What is the band gap of K2Hg6S7? It is 1.51 eV.

The valence and conduction bands of CuAgZnSnS4 are separated by approximately 1.4 eV.

CaFeOS's band gap is 1.43 eV.

Ni0.3333TiS2 is a metallic conductor, and has no band gap.